The bandgap of PbHfO3 (3.4 eV) is narrower than that of ZrSiO4 (6.5 eV). It takes approximately 1.35 eV to lift an electron across the bandgap of YbMnO3. The valence and conduction bands of NaTaO3 are separated by 4.0 eV. It takes 2.5 eV to lift an electron across the bandgap of Ag2CO3. NaRhO2 is a semiconductor whose bandgap is 1.8 eV.